| formula | value [1e-12 m2/N], measured |
|---|---|
| Ba(BO2)2 (R3c, at 632.8 nm, along c, 295 K): Piezo-optic coefficient pi33 = d(1/n_e^2)/d(sigma_3): change of the inverse optical permittivity along c (extraordinary) per unit uniaxial stress along [0001], at 632.8 nm and room temperature (the same at constant field and constant induction). Tensile stress is positive, so tension along c lowers n_e | 3.7 |